Band gap
- Sr2MnGe2O7: 3.5 eV
- Ge3Rh5: 0 eV
- Sr2GeSe4: 2.0 eV
- Li0.8Zn0.2Ge1.8Ga0.2N3: 3.54 eV
- Li2In2GeSe6: 2.3 eV
- Cs2CdGe3Se8: 2.49 eV